Bandgap
- CsHgNCl₂O₃: 3.1 eV
- CoP₂: 0.34 eV
- BiCoO₃: 1.7 eV
- UCoAl: 0 eV